It takes 1.9 eV to lift an electron across the bandgap of Ga0.51In0.49P.

The bandgap is 6.4 eV in Gd₃Sc₂Ga₃O₁₂, against 2.05 eV in gallium selenide (GaSe).

Ga0.2In0.8P possesses a bandgap of 1.54 eV.

Another example is Ga0.8In1.2Se3, with a bandgap of around 2.19 eV.

RbGaGeS₄'s bandgap is 3.26 eV.